Experimental results

| compound | static permittivity, experimental |
|---|---|
| Nd2CuO4 (I4/mmm, in the basal plane, 300 K) | 19.3 |
| YAl3(BO3)4 (R32, along c, 295 K) | 11.1 |
| Mg2Ge0.98O4 (Pnma, 96.4% dense) | 7.3 |
| Ba2Sr3Nb4O15 (P-3m1, 95% dense) | 51 |